| Material | Band gap (eV) |
|---|---|
| KCeSiS₄ | 2.68 |
| KSb | 0.9 |
| K₃Sb (α) | 1.1 |
| potassium hexaiodotellurate(IV) (K₂TeI₆) | 1.38 |
| KHgSbSe₃ | 1.85 |
| K₂Fe₄O₇ | 1.44 |
| potassium calcium trifluoride | 10.86 |
| K₂Au₄CdS₄ | 2.79 |
| Na0.3K0.7Ag2PS4 | 2.89 |
| KMo₆S₈ | 0 |